The gap is 1.3 eV for LiCdP, 0 eV for Nb3P, 0 eV for Rh2P, 0.3 eV for CeOs4P12, 2.43 eV for Ag3PS4, 0.5 eV for Eu3In2P4, 1.46 eV for Co(SiP)3, 1.65 eV for GaP0.2As0.8, 0 eV for TiOsP and 2.51 eV for Li2PbSiS4.